The conduction band of CuTeBr lies 1.4 eV above its valence band.

The band gap of LaNi₂Cu₃ is 0 eV, as it is metallic.

Cu0.8Ni0.2 is a metal, with no band gap.

Cu₃Pd has no band gap: it is a metal.

Cu2.95SbSe4 is a narrow-gap material with a band gap of 0.29 eV.

For CuInGeSe₄, the band gap is around 1.26 eV.